Consider strontium indium oxide, which has a bandgap of about 3.6 eV. Take the bandgap of SrSn0.8Al0.2O3 to be around 4.0 eV. The bandgap in SrFBiS2 amounts to 1.07 eV. What is the bandgap of Sr3SbN? It is 1.15 eV. Strontium tetraborate (SrB4O7) has a bandgap of 10.33 eV. SrCdSnS4 possesses a bandgap of approximately 2.05 eV. Sr2GaO3CuSe has a bandgap of about 1.86 eV. Ca2.5Sr0.5Ti2O7 is known to have a bandgap of approximately 3.9 eV. SrCd2P2 is characterized by a bandgap of approximately 1.29 eV. Consider Ba0.5Sr0.5Nb2O6, which has a bandgap of about 3.4 eV.